Cobalt aluminide (CoAl) is metallic, so its energy gap is 0 eV.

BaFe2Al9 is a metal ($E_g$ = 0 eV).

The energy gap of manganese aluminium boride (Mn2AlB2) is 0 eV, as it is metallic.

For lithium aluminum selenide, the energy gap is 3.6 eV.

AgAlP2Se6 exhibits an energy gap of approximately 2.42 eV.

Zr3Al is a metal ($E_g$ = 0 eV).

CuAlBr2Cl2 possesses an energy gap of 4.39 eV.

Ta4AlC3 is metallic, so its energy gap is 0 eV.

The energy gap in tristrontium aluminate amounts to 6.3 eV.

Al2(FeSi)3 is a narrow-gap material with an energy gap of 0.18 eV.